SrPd₂Bi₂ is a metal (E_g = 0 eV). Take the band gap of BiSeI to be 1.32 eV. With a band gap of around 0.22 eV, Bi₂Te₂S is a narrow-gap material. LaBiFe₂O₆ possesses a band gap of approximately 2.17 eV. It takes 1.7 eV to lift an electron across the band gap of BiI₃. E_g(Cs₃Bi₂Br₉) = 2.54 eV.